CeCoSi3 has a gap of 0 eV. It is a metal.

CeRhSi2 is a metal, with no gap.

What is the gap of Cu2.06Zn1.02Ge0.57Si0.41Se4? It is around 1.54 eV.

SiZr3 has a gap of 0 eV. It is a metal.